Experimental results

composition	unit cell (lab-measured)
MgAl6O10 (Fd-3m)	a = 7.992 Å